| Material | Eg (eV) |
|---|---|
| Cs2WO1.3Cl4.7 | 1.35 |
| CsPbBrCl₂ | 2.88 |